How wide is the band gap in LiMgP0.83V0.17O4? It's approximately 3.9 eV.

E_g(tin(IV) iodate) = 3.96 eV.

Lanthanum rhodate possesses a band gap of 1.6 eV.

Hexavanadium tridecaoxide (E_g = 0.12 eV) is a narrow-gap material.

The band gap in ErV₂BiO₈ amounts to about 2.63 eV.

How wide is the band gap in BaSrInO₃F? It's around 4.08 eV.